Zr5Ge3 is a metal, with no band gap. Lu(FeGe)2 is a metallic conductor, and has no band gap.